Experimental results

Y (P63/mmc) | measured | shear modulus 25.6 GPa
Fe0.968Co3.032 (Im-3m) | measured | shear modulus 81.47 GPa
Zn (P63/mmc) | measured | shear modulus 40.1 GPa
Pu (P21/m, polycrystal, 297.9 K) | measured | shear modulus 45.85 GPa
Al0.995Fe0.005HO2 (Pnma) | measured | shear modulus 117.2 GPa
PrPO4 (P21/c, polycrystal) | measured | shear modulus 64 GPa
Mo2C (Pbcn) | measured | shear modulus 139 GPa
TiO2 (P42/mnm) | measured | shear modulus 111.6 GPa